Energy gap
- rubidium molybdenyl iodate (RbMoO3(IO3)): 3.1 eV
- antimony(III) iodide: 2.3 eV
- TlPb2Br3I2: 2.53 eV
- Cs2TeBr4I2: 1.73 eV
- vanadium triiodide: 0.7 eV
- PbSbO2I: 2.48 eV
- cobalt iodate (Co(IO3)2): 3.7 eV
- lanthanum triiodide (LaI3): 3.3 eV
- Cs4PbI6: 3.38 eV
- cesium platinum iodide: 1.3 eV